Some typical values of the gap are 6.19 eV for BaAl2B2O7 and 1.0 eV for LaMnPO.